Band gap
- copper cobaltite (CuCo2O4): 1.38 eV
- Hf3Co(CuS4)2: 0.22 eV
- U3Cu3Sn4: 0 eV
- copper tantalum sulfide (Cu3TaS4): 2.75 eV
- copper antimony diselenide: 1.1 eV
- Cu2HgGeS4: 1.6 eV